Values from experiment

formula, source, refractive index
"Zn4Si2O10H4 (Imm2, powder, at 589 nm, middle principal value)", experimental, 1.619
"BaTi(SiO3)3 (P-6c2, at 589 nm, along c)", experimental, 1.804
"Rb2CrO4 (Pnma, powder, at 589 nm, least principal value)", experimental, 1.715
"Hg2Cl2 (I4/mmm, at 671 nm, in the basal plane)", experimental, 1.956
"Mg2.9Fe0.1P2O8 (P21/c, at 589 nm, least principal value)", experimental, 1.54
"Zn0.91Mg0.04Mn0.03Fe0.04Al1.99O4 (Fd-3m, doped, at 589.3 nm, gahnite)", experimental, 1.794
"Na2WO4 (Fd-3m, powder, at 589 nm)", experimental, 1.679
"SiO2 (C2/c, at 589 nm, middle principal value)", experimental, 1.595